Laboratory data

compound	shear modulus (measured) [GPa]
Fe3C (Pnma)	74